Bandgap
- Sr5Ta4O15: 4.75 eV
- TaON (P21/c): 2.4 eV
- Ta2Se: 0 eV
- GeTa3: 0 eV
- Ta3Au: 0 eV
- TaFe2: 0 eV